How wide is the band gap in MoH2Te2O8? It's 3.39 eV. Take the band gap of H2O to be around 7.4 eV. KH3(SeO3)2 exhibits a band gap of 4.88 eV. What is the band gap of RbH? It is about 4.91 eV.